The valence and conduction bands of CuSeO3 are separated by around 3.9 eV. Ca2V2O7's band gap is about 2.67 eV.